TaV₂ has a band gap of 0 eV. It is a metal. V₃Re is metallic, so its band gap is 0 eV. With a band gap of 2.6 eV, YbV₂BiO₈ is a semiconductor. YVO₃ has a wider band gap (1.7 eV) than CaV₂O₄ (0.07 eV). VN is a metal, with no band gap. VC is a metal (Eg = 0 eV). Ti0.9688V0.0312O2 has a band gap of 3.22 eV. The band gap of V₃B₂ is 0 eV, as it is metallic. LaVSb₃ is metallic, so its band gap is 0 eV.